In the laboratory, Cu3SbSe3 (Pnma, at 298 K, by electromotive force measurements) shows a formation enthalpy of -164 kJ/mol. According to lab measurements, MgTiO3 (R-3, 298 K) has a formation enthalpy of -1570 kJ/mol. According to lab measurements, LaZn (Pm-3m, powder, 298 K) has a formation enthalpy of -59.99 kJ/mol. According to lab measurements, C2H5NO2 (P31, 298.15 K) has a formation enthalpy of -528.6 kJ/mol. In the laboratory, TiMn2 (P63/mmc, give or take 0.023, at 298 K, by drop calorimetry) shows a formation enthalpy of -87 kJ/mol. According to lab measurements, CsH (Fm-3m, at 298 K, from a table of recommended values) has a formation enthalpy of -54.2 kJ/mol. According to lab measurements, CaSi (Cmcm, powder, 298 K) has a formation enthalpy of -99.21 kJ/mol. According to lab measurements, CaSiO3 (P-1, 298 K) has a formation enthalpy of -1635 kJ/mol. In the laboratory, NdCoO2.985 (Pnma, 298 K) shows a formation enthalpy of -1241 kJ/mol. According to lab measurements, Mo3Si (Pm-3n, 298 K) has a formation enthalpy of -116.4 kJ/mol. In the laboratory, FeBr2 (P-3m1, at 298 K, from enthalpies of reaction) shows a formation enthalpy of -246 kJ/mol. According to lab measurements, NaAlH4 (I41/a) has a formation enthalpy of -113 kJ/mol. In the laboratory, CdSb (Pbca, 298 K) shows a formation enthalpy of -14 kJ/mol. In the laboratory, Al2O3 (R-3c, 298.15 K) shows a formation enthalpy of -1675 kJ/mol. In the laboratory, KTaO3 (Pm-3m, powder, perovskite) shows a formation enthalpy of -1408 kJ/mol. In the laboratory, GeBi2Te4 (R-3m) shows a formation enthalpy of -114 kJ/mol. According to lab measurements, La3Al11 (Immm, give or take 0.021, by direct calorimetry) has a formation enthalpy of -574 kJ/mol. In the laboratory, FeS2 (Pa-3, 298 K) shows a formation enthalpy of -171.5 kJ/mol. In the laboratory, LiAlO2 (P41212, 298.15 K) shows a formation enthalpy of -1188 kJ/mol. In the laboratory, LiH (Fm-3m, powder) shows a formation enthalpy of -90.5 kJ/mol. In the laboratory, PtS2 (P-3m1, 298 K) shows a formation enthalpy of -110 kJ/mol. According to lab measurements, MoSi2 (I4/mmm, 298 K) has a formation enthalpy of -132 kJ/mol. According to lab measurements, Tl5Te3 (I4/mcm) has a formation enthalpy of -220 kJ/mol. According to lab measurements, SrAl2O4 (P21, 298 K) has a formation enthalpy of -2325 kJ/mol.